Band-gap energy
- CoSc: 0 eV
- ScV0.4P0.6O4: 3.61 eV